LaZrO₂N
Band gap: 2.8 eV

zirconium tungstate
Band gap: 4.0 eV